The accepted value for the band gap of Sr2Ni0.4Zn0.6TeO6 is 3.86 eV. SrB6 is known to have a band gap of around 1.0 eV. For SrAlGe, the band gap is zero. $E_g$(Sr3Al2O6) = 6.3 eV. SrGe3 is a metal, with no band gap. It takes around 3.2 eV to lift an electron across the band gap of Sr2MnGe2OS6.